Bi0.3Sb1.7Te3 possesses a forbidden gap of approximately 0.2 eV.

Cs3(Sb0.43Bi0.57)2Br9 has a wider forbidden gap (2.11 eV) than U3Ni3Sb4 (0.27 eV).

La4FeSb2S10 is a semiconductor whose forbidden gap is about 1.0 eV.